Pb7S2Br10 and LiLa3SnS7 have energy gaps of 2.0 and 2.4 eV, respectively. The energy gap of K2SnAs2S6 is approximately 1.89 eV. ZnLu2S4 is a wide-gap material with an energy gap of about 3.7 eV. E_g(K2Sn2S8) = 2.16 eV. How wide is the energy gap in Sr2ZnSn2OS6? It's around 3.52 eV. Tl3SbS3 has an energy gap of approximately 1.8 eV. It takes approximately 0.91 eV to lift an electron across the energy gap of SnS0.3Se0.7. Cu2BaSnSeS3 (E_g = 1.8 eV) is a semiconductor. Another example is NbS2Cl2, with an energy gap of about 1.89 eV.